By experiment, one obtains for Ca5Si6O25H16 (Cc, 14 A tobermorite, monoclinic) a bulk modulus of 47 GPa.